DyOCl is known to have a band gap of about 5.72 eV. YVO3 and Sr2CaWO6 have band gaps of 1.7 and 3.6 eV, respectively. It takes 4.02 eV to lift an electron across the band gap of Ca2Sb2O7. For Co0.6Zn0.4Fe2O4, $E_g$ = 1.32 eV. The valence and conduction bands of Pb2BO3Br are separated by 3.33 eV.